The accepted value for the forbidden gap of Pb2GeS4 is around 2.29 eV.

Cs2SnGeBr6 (E_g = 1.9 eV) is a semiconductor.